KEuGeS₄'s band gap is around 1.71 eV. KTaN₂ is characterized by a band gap of about 2.5 eV.